As measured, Ag2SeO3 (P21/c) is found to have a formation enthalpy of -365 kJ/mol.

C6Cl6 (P21/c, 298 K) was studied experimentally, and its formation enthalpy equals -127.6 kJ/mol.